Some typical values of the band gap are 2.09 eV for ZnV2O6, 3.3 eV for CdLa2O2Se2, 2.25 eV for K6Sb12O18(SbS3)2, 8.7 eV for LaPO4, 0 eV for Pb2Ru2O6.5, 3.6 eV for SrIn2O4, 3.91 eV for ScCuCa0.01O2, 3.9 eV for NaInO2, 1.9 eV for CuRhO2 and 5.06 eV for Na2H3C3N3O4.